| Compound | Band gap (eV) |
|---|---|
| YPO₄ | 8.1 |
| EuO | 1.12 |
| BiOF | 3.6 |
| Ba₂La₂Zn(WO₆)₂ | 3.75 |